Experimental results

- U0.6Lu0.4O2 (Fm-3m): unit cell (experimental) a = 5.345 Å
- AlPO4 (P3121): unit cell (experimental) a = 4.946 Å, c = 10.953 Å, 12.89 Å³ per atom
- PuS (Fm-3m): unit cell (experimental) a = 5.53 Å, 21.14 Å³ per atom
- CuCN7H (P212121, 173 K): unit cell (experimental) a = 6.731 Å, b = 7.481 Å, c = 9.652 Å, 12.15 Å³ per atom
- Mn2Mo3O8 (P63mc, powder, 12 K): unit cell (experimental) a = 5.795 Å, c = 10.265 Å
- BaRh2B2 (I4/mmm): unit cell (experimental) a = 3.915 Å
- C10H8ClO2S (P-1, 150 K): unit cell (experimental) 10.71 Å³ per atom
- Mn3Ga0.45Sn0.55C (Pm-3m, cubic antiperovskite, 300 K): unit cell (experimental) a = 3.936 Å
- SiPb2Se4 (P21/c): unit cell (experimental) 27.97 Å³ per atom
- C5H8O (C2/c, 200 K): unit cell (experimental) a = 16.742 Å, b = 9.794 Å, c = 8.89 Å
- ZrIr3B3.76 (P63/m): unit cell (experimental) a = 7.56 Å, c = 3.512 Å
- Al0.5Ga0.5PO4 (C2221): unit cell (experimental) a = 7.029 Å, b = 7.017 Å, c = 6.922 Å
- Na4K6Tl13 (Im-3): unit cell (experimental) a = 11.508 Å
- Cs2ReF6 (P-3m1, 100 K): unit cell (experimental) c = 4.931 Å
- Ba4Y2Fe2O11 (Pmc21): unit cell (experimental) a = 8.096 Å, b = 12.132 Å, c = 6.061 Å, 15.66 Å³ per atom
- Rb3Y2B3O9 (Pna21, 113 K): unit cell (experimental) a = 8.681 Å, b = 9.563 Å, c = 12.191 Å, 14.88 Å³ per atom